Ba5In4Te4S7 possesses a band gap of about 2.13 eV.

GaTe's band gap is approximately 1.66 eV.

Pd3Te is metallic, so its band gap is 0 eV.

E_g(Ga2Se0.6Te2.4) = 1.2 eV.